NbRuSi is a metallic conductor, and has no bandgap. Nb5GaSn2 is a metal, with no bandgap. Consider Nb2Sn2O7, which has a bandgap of 2.3 eV. The bandgap of Nb2AlC is 0 eV, as it is metallic. Another example is NbS3 (P21/m), with a bandgap of about 0.38 eV. Nb3Tl is a metallic conductor, and has no bandgap. What is the bandgap of CaNbO2N? It is around 2.0 eV. Nb2Ru3 is a metallic conductor, and has no bandgap. Ba0.4Sr0.6Nb2O6 is a wide-gap material whose bandgap is 3.35 eV. Nb3Pt is a metal ($E_g$ = 0 eV).